Reported measurements

composition & method & unit cell \\
\hline
Mn2SiS4 (Pnma, powder, olivine, orthorhombic, 300 K) & experiment & a = 12.69 Å, b = 7.43 Å, c = 5.94 Å \\
In1.957Cu0.043O3 (R-3c, nanostructure) & experiment & a = 5.48 Å, c = 14.5 Å \\
NiAu2F8 (P21/c) & experiment & 13.7 Å³ per atom \\
CrCoPt2 (P4/mmm) & experiment & a = 3.82 Å, c = 3.75 Å, 13.7 Å³ per atom \\
Ba17Tm16Zn8Pt4O57 (I4/m) & experiment & a = 22.76 Å, c = 5.68 Å, 14.4 Å³ per atom \\
K2CeSi6O15 (C2/c) & experiment & 14.0 Å³ per atom \\
Ir0.81Sn0.19O2 (P42/mnm, film) & experiment & a = 4.51 Å, c = 3.15 Å \\
SmNiSi3 (Cmmm) & experiment & a = 3.96 Å, b = 21.14 Å, c = 4.01 Å \\
RbZrMnF7 (P21/m, 293 K) & experiment & 15.1 Å³ per atom \\
CaV3O7 (Pnma, 212 K) & experiment & a = 10.42 Å, b = 10.37 Å, c = 5.3 Å, 13.0 Å³ per atom \\
MgGa2Se4 (I-4, defect chalcopyrite-like, tetragonal, 300 K) & experiment & a = 5.7 Å, c = 10.73 Å \\
CuSeO3 (Pnma, powder, 295 K) & experiment & a = 5.96 Å, b = 7.32 Å, c = 5.28 Å \\